The bandgap in Ba₂Mg(BO₂)₆ amounts to around 6.97 eV. Uranium diboride (UB₂) is metallic, so its bandgap is 0 eV. La₃Ru₈B₆ has a bandgap of 0 eV. It is a metal. Take the bandgap of LiAlB₁₄ to be 1.82 eV. Take the bandgap of calcium boride to be approximately 1.0 eV. Trinickel boride has no bandgap: it is a metal. For yttrium platinum borocarbide, the bandgap is zero. Cd₁₂Ge₁₇B₈O₅₈'s bandgap is 4.27 eV. Consider Cs₂Au₂I₆, which has a bandgap of about 1.31 eV. For AuTl₂, the bandgap is zero.